Table 1. Bandgap of some solids
Material	Eg (eV)
C5H6IN3O2	2.53
dysprosium oxide chloride	5.72